The valence and conduction bands of Pb0.83Sn0.17Se are separated by approximately 0.11 eV.

LISe has a band gap of 2.86 eV.